Li2SrGeS4 has a band gap of 3.75 eV.

V2GeN has no band gap: it is a metal.